compound & method & value [fraction of Mo (2a) sites occupied by Pt] \\
\hline
MoPt2 (Immm): Pt-on-Mo antisite fraction (share of the Mo 2a sites held by Pt; 0 in the ideal crystal) in Mo-rich MoPt2 with 64.2 at.% Pt, equilibrated at 1953 K; in the same sample Mo holds 0.095 of the Pt 4g sites & experiment & 0.115 \\